NaFe(WO₄)₂ has a bandgap of 2.3 eV.

Sr₃Fe₂Cl₂O₅ is known to have a bandgap of 2.2 eV.